The band gap is 3.42 eV for cesium sodium bismuth chloride (Cs₂NaBiCl₆), 2.06 eV for NaGe₃P₃, 5.06 eV for NaH₄C₃N₃O₄, 3.4 eV for sodium metaniobate (NaNbO₃), 0 eV for sodium, 1.8 eV for strontium niobium oxynitride (SrNbO₂N), 3.8 eV for Ba₅Nb₄O₁₅, 2.3 eV for Nb₂Sn₂O₇, 3.9 eV for strontium pyroniobate (Sr₂Nb₂O₇) and 3.64 eV for BaNbO(IO₃)₅.